KSbS2 is characterized by a bandgap of approximately 1.67 eV.

Take the bandgap of potassium bromide (KBr) to be 7.4 eV.

Potassium hexaiodoplatinate(IV) is a semiconductor. Its bandgap is 1.36 eV.

KAgCdS2 (Eg = 1.92 eV) is a semiconductor.

KHgSbSe3 and KSnAsS5 have bandgaps of 1.85 and 2.11 eV, respectively.